PrScO3
Band gap: 4.74 eV

ZnSc2S2.8Se1.2
Band gap: 1.83 eV

RhSc
Band gap: 0 eV

Sc5Si3
Band gap: 0 eV

Sc6NiTe2
Band gap: 0 eV

Sr3Sc2Cu2Se2O5
Band gap: 2.9 eV